The band gap is 0 eV for uranium trisilicide, 1.47 eV for Cu₂ZnSiTe₄, 0 eV for scandium monosilicide, 0 eV for La₅Si₃, 0.25 eV for SiBiTe₃, 0 eV for CePd₂Si₂, 1.7 eV for Tl₄SiSe₄, 3.28 eV for Ag₂ZnSiS₄, 2.4 eV for silicon diselenide and 1.12 eV for elemental silicon (Si).